Forbidden gap
- HoFeO₃: 2.07 eV
- K₂Fe₄O₇: 1.44 eV
- EuCu₃Fe₄O₁₂: 0.12 eV
- GdFe₂BiO₆: 1.8 eV
- TlFeSe₂: 0.68 eV
- Fe₃C: 0 eV